For CuCr₂Se₄, the band gap is zero.

Cu₂MgSiS₄ is a wide-gap material whose band gap is 3.2 eV.

Na₃Cu₄S₄ is a metal (E_g = 0 eV).

Another example is C₁₆H₂₄Cl₄CuN₂, with a band gap of approximately 2.53 eV.

The band gap of CuGaS0.5Se1.5 is 1.87 eV.

It takes approximately 1.88 eV to lift an electron across the band gap of Rb₂CuCl₂Br₂.

Cu₂Sn₃S₇ is a semiconductor. Its band gap is about 0.93 eV.

The conduction band of Cu₂EuGeS₄ lies approximately 2.32 eV above its valence band.

YbPdCu₄ is a metal, with no band gap.

Cu₂HgGeS₄ exhibits a band gap of about 1.6 eV.